Gap
- Na6Si3S8O: 3.57 eV
- OsSiZr: 0 eV
- TaGeSi: 0 eV
- LaCu2Si2: 0 eV
- Pt2Si2Y: 0 eV
- PrRh2Si2: 0 eV
- K3Ta3Si2O13: 4.1 eV
- SrAlSi: 0 eV
- Mg2Ge0.2Si0.8: 0.79 eV
- Y6Si2.5S14: 2.4 eV